Consider CsCe2CuSe4, which has a forbidden gap of 1.55 eV. LaNi4Cu is a metallic conductor, and has no forbidden gap. ScCuCa0.01O2 is a wide-gap material with a forbidden gap of 3.91 eV. The forbidden gap of Sr3Sc2Cu2S2O5 is 3.14 eV. Copper diselenide is metallic, so its forbidden gap is 0 eV. CuAuSe4 is a semiconductor whose forbidden gap is about 0.52 eV.